Table 9. Energy gap of some solids
Material	Eg (eV)
AgHgPS4	2.63
CoPS	0.4
As0.7P0.3	0.28
ScV0.4P0.6O4	3.61
Te2P2O9	4.3
CdP4	1.0
LiMgP0.83V0.17O4	3.9
LaIrP	0
Al0.44In0.56P	2.33
NH4H2PO4	6.8